Band gap
- magnesium tin nitride (MgSnN2): 2.3 eV
- magnesium: 0 eV
- Zn0.95Mg0.05O: 3.26 eV
- Mg2Ge0.6Si0.4: 0.75 eV
- lead magnesium niobate: 3.41 eV
- dicalcium magnesium disilicate (Ca2MgSi2O7): 7.0 eV